- Er2Pt2O7 (Fd-3m, powder, cubic pyrochlore, 0.06 K): magnetic order (experimental) antiferromagnetic
- VOCl (P2/c, powder, monoclinic low-temperature phase, P112/n, 2 K): magnetic order (experimental) antiferromagnetic
- TlCoCl3 (Pbca, orthorhombic low-temperature distortion of CsNiCl3-type): magnetic order (experimental) antiferromagnetic
- LiFeO2 (I41/amd, from the magnetic susceptibility): magnetic order (experimental) antiferromagnetic
- ErRhSi (Pnma, at 2 K, by magnetic measurements): magnetic order (experimental) antiferromagnetic
- ScMn4Al8 (I4/mmm, down to 4.2 K, by ac magnetic susceptibility, on a polycrystal): magnetic order (experimental) none
- FeCr2O4 (I41/amd, in a conical pattern): magnetic order (experimental) ferrimagnetic
- EuSi2Au2 (I4/mmm, by Mössbauer spectroscopy, at low temperature): magnetic order (experimental) antiferromagnetic
- YFe3 (R-3m): magnetic order (experimental) ferromagnetic
- Pr2Pt3Si5 (Ibam, down to 2 K, by specific heat, on a polycrystal): magnetic order (experimental) none
- SrMoO3 (Imma): magnetic order (experimental) none
- Mn(CrS2)2 (Fd-3m, in a Yafet-Kittel pattern, at low temperature): magnetic order (experimental) ferrimagnetic
- TbGe2Ru2 (I4/mmm, of the Tb moments, modulated in two dimensions, at 2.5 K, by neutron diffraction, on a single crystal, for Tb): magnetic order (experimental) antiferromagnetic
- Mn2In2O7 (Fd-3m, from the spontaneous magnetisation, at low temperature): magnetic order (experimental) ferromagnetic
- Ni (Fm-3m): magnetic order (experimental) ferromagnetic
- Ta6Ni16Si7 (Fm-3m, down to 5 K, from the magnetic susceptibility, on a polycrystal): magnetic order (experimental) none